Consider RbZnAgS₂, which has a bandgap of 2.05 eV. What is the bandgap of Zn₂In₂S₅? It is 2.62 eV. What is the bandgap of Ni₃ZnN? It has none, as it is a metal. It takes around 2.12 eV to lift an electron across the bandgap of Cs₂ZnSn₃Se₈. Zn₂NF exhibits a bandgap of approximately 2.8 eV. The conduction band of Cu₂ZnSiTe₄ lies around 1.47 eV above its valence band. Cu1.85Zn0.66Cd0.44SnS4.1 exhibits a bandgap of around 1.41 eV. CaMgZnN₂ is characterized by a bandgap of around 2.45 eV. It takes 2.65 eV to lift an electron across the bandgap of ZnHg₃S₂Cl₄. How wide is the bandgap in Zn0.25Mn0.75Ga2Se4? It's around 2.52 eV.